{"formula": "Ti4Ir2O (Fd-3m, ceramic, eta-carbide (filled Ti2Ni type), McMillan)", "source": "measured", "electron–phonon coupling constant": 0.66}
{"formula": "Ti0.2917Hf0.2917Ta0.2917Nb0.125 (Im-3m, McMillan)", "source": "measured", "electron–phonon coupling constant": 0.79}
{"formula": "MoTe1.6Se0.4 (P21/m, McMillan)", "source": "measured", "electron–phonon coupling constant": 0.52}
{"formula": "TaS2 (P63/mmc, McMillan)", "source": "measured", "electron–phonon coupling constant": 0.49}
{"formula": "LiGa2Rh (Fm-3m, polycrystal, McMillan)", "source": "measured", "electron–phonon coupling constant": 0.52}
{"formula": "BaRh2 (Fd-3m, McMillan)", "source": "measured", "electron–phonon coupling constant": 0.8}
{"formula": "NbTi (Im-3m, McMillan)", "source": "measured", "electron–phonon coupling constant": 0.89}
{"formula": "HfPd2Sn (I4/mmm, McMillan)", "source": "measured", "electron–phonon coupling constant": 0.52}
{"formula": "V3Si (Pm-3n, McMillan)", "source": "measured", "electron–phonon coupling constant": 1}
{"formula": "Ta0.7V0.3 (Im-3m, McMillan)", "source": "measured", "electron–phonon coupling constant": 0.58}
{"formula": "Re0.15Mo0.85 (Im-3m, McMillan)", "source": "measured", "electron–phonon coupling constant": 0.62}
{"formula": "Ti0.1867Hf0.1867Ta0.1867Nb0.44 (Im-3m, McMillan)", "source": "measured", "electron–phonon coupling constant": 0.83}
{"formula": "Ba0.89Sr0.11Pb3 (R-3m, McMillan)", "source": "measured", "electron–phonon coupling constant": 0.69}
{"formula": "V3Ga0.5Sn0.5 (Pm-3n, McMillan)", "source": "measured", "electron–phonon coupling constant": 0.62}
{"formula": "InTe (Fm-3m, cubic rocksalt, McMillan)", "source": "measured", "electron–phonon coupling constant": 0.63}
{"formula": "In0.927Te (Fm-3m, McMillan)", "source": "measured", "electron–phonon coupling constant": 0.56}
{"formula": "Mo3Sb7 (I4/mmm, McMillan)", "source": "measured", "electron–phonon coupling constant": 0.59}